Y₂Ta₂O₅N₂ has a 2.2 eV forbidden gap.

Re₃Si₅Y₂ is a metal, with no forbidden gap.

Take the forbidden gap of BaYSi₄N₇ to be 4.9 eV.

CsHgYSe₃ has a 2.54 eV forbidden gap.